MgSnN2 is known to have a band gap of about 2.3 eV.

Zr5Sn3 is a metallic conductor, and has no band gap.

For Na2BaSnS4, the band gap is approximately 3.27 eV.

The accepted value for the band gap of BaSnS2 is 2.4 eV.

Going from Tl2SnSe3 to SnO2, the band gap rises from 1.3 eV to 3.6 eV.

V3Sn is a metal (Eg = 0 eV).

CdSnAs2 is a narrow-gap material. Its band gap is 0.26 eV.

Li2NiSn3S8 exhibits a band gap of 1.35 eV.

SnSe is a semiconductor. Its band gap is approximately 0.9 eV.